Another example is water (H₂O), with a band gap of 7.4 eV. The accepted value for the band gap of C₂₄H₂₆N₂O₂S₂ is around 2.74 eV. Palladium hydride has a band gap of 0 eV. It is a metal. Aluminium hydride has a 3.72 eV band gap. InOOH possesses a band gap of approximately 3.7 eV. Yttrium trihydride (YH₃) possesses a band gap of 2.45 eV.